It takes approximately 3.25 eV to lift an electron across the bandgap of Na4SnS4. For Rb2Hg3Sn2S8, Eg = 2.4 eV. The accepted value for the bandgap of Cs2SnCl2.57Br3.43 is approximately 3.51 eV. For UPd2Sn, the bandgap is zero. Consider La2Sn2O7, which has a bandgap of approximately 4.5 eV. Cs6Sn2Se4(PSe5)2 is a semiconductor. Its bandgap is 2.09 eV.